The band gap of Be₂₂Tc is 0 eV, as it is metallic.

KTbSe₄ is a semiconductor with a band gap of 1.65 eV.

For terbium(IV) oxide (TbO₂), the band gap is 2.0 eV.

The accepted value for the band gap of PbTb₂Te₄ is 0.49 eV.

Tb₂Mo₃Si₄ has a band gap of 0 eV. It is a metal.

Tb₄Ti(SeO)₄ is a narrow-gap material with a band gap of 0.33 eV.

The conduction band of Lu0.5Tb0.5VO4 lies 3.0 eV above its valence band.

The conduction band of SrTb₂S₄ lies approximately 2.88 eV above its valence band.

The band gap in copper(II) tantalate (CuTa₂O₆) amounts to around 2.4 eV.

What is the band gap of Ta₃Pb? It has none, as it is a metal.